| Material | Eg (eV) |
|---|---|
| Gd1.05Sc0.95Se3 | 1.2 |
| Sr3Sc2Cu2S2O5 | 3.14 |